GaInP₂ is a semiconductor whose band gap is approximately 1.9 eV.

Rb₆(PS₅)(P₂S₁₀) exhibits a band gap of approximately 2.3 eV.

What is the band gap of RhP? It has none, as it is a metal.

Consider CeZn₃P₃, which has a band gap of 0.37 eV.

MnPSe₃ is a semiconductor whose band gap is 2.27 eV.

SrP₂ is known to have a band gap of about 1.3 eV.

For Ga1.04In0.96P2, the band gap is 1.9 eV.

The band gap of Na₃InP₂ is about 1.37 eV.

How wide is the band gap in TlBiP₂Se₆? It's 1.23 eV.

The band gap of ZnGeP₂ is approximately 2.2 eV.